BaNb2P2O11 has a forbidden gap of 3.55 eV. Ba5In4Bi5 is a metallic conductor, and has no forbidden gap. It takes 0.97 eV to lift an electron across the forbidden gap of Ba3SnSb2Se8. With a forbidden gap of 0.3 eV, barium titanium sulfide is a narrow-gap material. CsBaAsS4 exhibits a forbidden gap of approximately 2.91 eV. BaHgSnS4 is a semiconductor whose forbidden gap is 2.77 eV. BaV2SeO8 is a semiconductor whose forbidden gap is 2.13 eV. It takes approximately 3.18 eV to lift an electron across the forbidden gap of Ba2ZnS3. E_g(BaHgSe2) = 1.56 eV. Consider barium fluoride, which has a forbidden gap of around 10.59 eV.